What is the bandgap of MgZn? It has none, as it is a metal.

TlMg is metallic, so its bandgap is 0 eV.

Mg3Sb1.4Bi0.6 is a narrow-gap material. Its bandgap is around 0.27 eV.

With a bandgap of 2.43 eV, LiMgP is a semiconductor.

What is the bandgap of LaMgZn₂? It has none, as it is a metal.

CsMgCl₃ is an insulator with a bandgap of approximately 8.5 eV.